The band gap of titanium monoboride is 0 eV, as it is metallic. MgTi2(PO5)2 exhibits a band gap of around 3.37 eV.